Eu(ZnAs)2 exhibits a band gap of approximately 1.12 eV. The band gap of zinc arsenide (Zn3As2) is 0.93 eV. ZnBi2O6 possesses a band gap of around 1.8 eV. Na2ZnSnS4 exhibits a band gap of 3.1 eV.